LaNb₃O₉
Band gap: 3.22 eV

NbSi₂
Band gap: 0 eV

Sr₅Nb₄O₁₅
Band gap: 4.04 eV

CeNbO₄
Band gap: 3.25 eV

Nb₂SnO₆
Band gap: 2.3 eV

ScNb(PbO₃)₂
Band gap: 3.2 eV